The band gap of Ba₂Mn₂Sb₂O (0.59 eV) is narrower than that of PrMnO₃ (1.0 eV).

The accepted value for the band gap of Zn0.25Mn0.75Ga2Se4 is 2.52 eV.

The band gap of Ni₂MnGa is 0 eV, as it is metallic.

Li₂MnSnSe₄ possesses a band gap of 2.03 eV.

How wide is the band gap in Mn₂V₂O₇? It's 1.75 eV.